The valence and conduction bands of SnSe0.7Te0.3 are separated by 0.64 eV. The valence and conduction bands of SrZnSnS4 are separated by approximately 2.83 eV. Take the band gap of Sn(IO3)4 to be 3.96 eV. How wide is the band gap in CuAgZnSnS4? It's 1.4 eV.